Band gap
- GaAs: 1.42 eV
- InAs0.81P0.19: 0.56 eV
- LiEuAsS₃: 2.0 eV
- SrPd₂As₂: 0 eV
- In₃As₂P: 0.7 eV
- Ba2As2S4.8Se0.2: 1.92 eV
- Pb₁₉As₂₆S₅₈: 1.59 eV
- AsOsZr: 0 eV
- LaPd₂As₂: 0 eV
- Ga0.877In0.123As0.112Sb0.888: 0.58 eV